In2Mo15Se19
Band gap: 0 eV

Mo8Ga41
Band gap: 0 eV

IrMo3
Band gap: 0 eV

MoWC2
Band gap: 0 eV